BaNb₂O₆ has a wider bandgap (3.77 eV) than GaNb₄S₈ (0.13 eV). Going from NbI₅ to Pb₃Nb₂O₈, the bandgap rises from 1.0 eV to 2.72 eV. Another example is CuNb₂O₆, with a bandgap of approximately 1.9 eV. Hg₂Nb₂O₇ is a semiconductor with a bandgap of approximately 1.8 eV.